Laboratory data

formula	unit cell (experimental)
H2CCl2 (Pbcn, 293 K)	a = 3.984 Å, b = 7.863 Å, c = 9.357 Å, 14.66 Å³ per atom
Hf5CuSn3 (P63/mcm, powder)	a = 8.51 Å
Re3WO12 (P4/nmm)	a = 5.313 Å, c = 3.756 Å
Zr0.86Sc3.18Al11.97 (Pm-3m)	a = 4.095 Å